Consider Ti0.997V0.003O2, which has a band gap of 3.16 eV. YbV2BiO8 exhibits a band gap of around 2.6 eV.